SiB₃ is a semiconductor. Its bandgap is 2.0 eV.

B₄NdRh₄ has no bandgap: it is a metal.

Zr0.75Nb0.25B2 is a metal (E_g = 0 eV).

B₄Ru₄Sc is a metal, with no bandgap.

The bandgap of Li₂B₄O₇ is 10.1 eV.

The valence and conduction bands of BPS₄ are separated by 3.3 eV.